Band-gap energy
- SrGeO₃ (Pm-3m): 2.7 eV
- K₄GeSe₄: 2.46 eV
- Sr₂ZnGe₂OS₆: 3.3 eV
- CuY₃GeS₇: 2.12 eV
- BaGa₂GeS₆: 3.26 eV
- CeIrGe₃: 0 eV
- GeS0.79Se0.21: 1.49 eV
- Er(FeGe)₂: 0 eV
- Sr₁₈Ge₉O₅S₃₁: 3.61 eV
- GePdYb: 0 eV